Protactinium metal (Pa) is a metal, with no gap. SrZn2P2 is a semiconductor whose gap is 1.7 eV. Ag5P(S2Cl)2 possesses a gap of 2.71 eV. Rhodium diphosphide (RhP2) is known to have a gap of about 1.0 eV.